Values from experiment

[measured] H5C2S2N3O4 (P212121, 120 K): unit cell = a = 5.2 Å, b = 10.22 Å, c = 13.06 Å, 10.9 Å³ per atom
[measured] TaCo3 (Pm-3m): unit cell = a = 3.67 Å, 12.4 Å³ per atom
[measured] TeS7Cl2 (Pnma): unit cell = a = 9.03 Å, b = 8.82 Å, c = 13.3 Å, 26.5 Å³ per atom
[measured] HCO2 (P21/c, 264 K): unit cell = 9.8 Å³ per atom